BaYSi4N7 (E_g = 4.9 eV) is a wide-gap material.

Zn0.9Ga0.1N0.1O0.9 is characterized by a bandgap of 2.82 eV.

Consider Ca5Sb2(NH)2, which has a bandgap of 1.88 eV.

The bandgap of LaCo2AsN is 0 eV, as it is metallic.

The valence and conduction bands of Li0.95Zn0.05Ge1.95Ga0.05N3 are separated by around 3.81 eV.

CsTaN2 exhibits a bandgap of around 2.2 eV.